| Compound | E_g (eV) |
|---|---|
| tin selenohypodiphosphate (Sn2P2Se6) | 1.73 |
| Sr4V2(Se2O7)3 | 2.66 |
| barium triselenide (BaSe3) | 1.6 |
| KGaGeSe4 | 2.32 |
| Na4MgGe2Se6 | 2.53 |
| Se (hexagonal) | 1.8 |